Ba₂GaSe₄ ($E_g$ = 1.63 eV) is a semiconductor. The gap in BaHf0.057Zr0.943S3 amounts to 1.87 eV. BaCu₁₃ is metallic, so its gap is 0 eV. BaNb₂O₆ is a wide-gap material. Its gap is about 3.77 eV.